Some typical values of the band-gap energy are 0 eV for CePtSi₃ and 3.52 eV for Cu₆Si₆O₁₈.